Band gap
- zinc tin diarsenide (ZnSnAs2): 0.7 eV
- Li0.2Na0.8AsSe2: 1.57 eV
- Cu3AsS4: 1.24 eV
- LaRu2As2: 0 eV